Some typical values of the band gap are 4.0 eV for Sr2WO5, 4.05 eV for Sr2Ni0.2Zn0.8TeO6, 4.6 eV for Sr2Ta2O7, 6.1 eV for SrY2O4, 6.3 eV for Sr3Al2O6, 0 eV for Bi3Sr, 3.71 eV for Sr2NiTeO6, 4.0 eV for SrSn0.8Al0.2O3, 2.35 eV for SrCaTa2(NO2)2 and 1.6 eV for Sr(ZnN)2.